Measurements on Sr2NiTeO6 (C2/m) yield a unit cell of 12.33 Å³ per atom.

Measurements on Ba8Al8.54Si37.46 (Pm-3n, powder, type I clathrate) yield a unit cell of a = 10.489 Å.

By experiment, one obtains for Sr2.63Y0.37Ge0.63Sb2.37Se8 (Pnma, orthorhombic Sr3GeSb2Se8 type, Pnma setting, 293 K) a unit cell of a = 12.594 Å, b = 4.332 Å, c = 28.862 Å.

Measurements on Ce0.87La0.13O1.935 (Fm-3m) yield a unit cell of a = 5.455 Å.